Nb5OPt3 is a metal, with no band gap.

V3Pt has no band gap: it is a metal.

PtSb2 is a narrow-gap material whose band gap is 0.1 eV.

SrPtAs is a metal ($E_g$ = 0 eV).

LaInPt is a metallic conductor, and has no band gap.

What is the band gap of Nb2Pt? It has none, as it is a metal.

CeInPt4 is a metal ($E_g$ = 0 eV).

UPt is a metal ($E_g$ = 0 eV).

NpPt3 has a band gap of 0 eV. It is a metal.

GaPt is a metal ($E_g$ = 0 eV).